$E_g$(Eu(ZnAs)2) = 1.12 eV.

The conduction band of Eu(CdP)2 lies 1.23 eV above its valence band.

With a band gap of 1.7 eV, Eu3S4 is a semiconductor.

EuFe2As2 is a metal, with no band gap.

Consider LiEuPSe4, which has a band gap of 2.0 eV.

What is the band gap of EuZn2Sb2? It is approximately 0.45 eV.

EuS has a 1.65 eV band gap.

EuIr2Si2 is a metal ($E_g$ = 0 eV).

KEuPSe4 ($E_g$ = 1.88 eV) is a semiconductor.

Another example is HgEuGeSe4, with a band gap of approximately 1.97 eV.